PdSn4 (Aea2, roughly, from the low-temperature heat capacity, on a single crystal) | measured | Debye temperature 206 K
Ge (Fd-3m) | measured | Debye temperature 373 K
Bi3Ni (Pnma, ceramic, orthorhombic, calorimetric) | measured | Debye temperature 127.8 K
LaNiO3 (R-3c, rhombohedral perovskite, calorimetric) | measured | Debye temperature 465 K
Zn8Cu5 (I-43m, calorimetric) | measured | Debye temperature 433 K
BaMn2Sb2 (I4/mmm, tetragonal ThCr2Si2-type, calorimetric) | measured | Debye temperature 207 K
Cu2O (Pn-3m, elastic) | measured | Debye temperature 181 K
Ni3GeTe2 (P63/mmc, calorimetric) | measured | Debye temperature 243 K
Ag3Zn2SbO6 (C2/m, powder, monoclinic honeycomb delafossite, calorimetric) | measured | Debye temperature 285 K
CaAgAs (P-62m, calorimetric) | measured | Debye temperature 278 K
NbV (Im-3m, calorimetric) | measured | Debye temperature 300 K
Cr (Im-3m) | measured | Debye temperature 606 K
Re (P63/mmc, calorimetric) | measured | Debye temperature 415 K
WP2 (Cmc21, orthorhombic Cmc2_1, calorimetric) | measured | Debye temperature 564 K
La3Rh4Sn13 (Pm-3n, polycrystal, calorimetric) | measured | Debye temperature 173 K
RbBr (Fm-3m, elastic) | measured | Debye temperature 136.5 K
MnB4 (P21/c, monoclinic, calorimetric) | measured | Debye temperature 1095 K
Hf2Ta3 (Im-3m, calorimetric) | measured | Debye temperature 170.9 K
YB2C2 (P4/mbm, polycrystal, calorimetric) | measured | Debye temperature 680 K
Ga (Cmce) | measured | Debye temperature 320 K
LaNi2P2 (I4/mmm, ceramic, ThCr2Si2-type body-centred tetragonal, calorimetric) | measured | Debye temperature 426 K
Nb3Al (Pm-3n, calorimetric) | measured | Debye temperature 283 K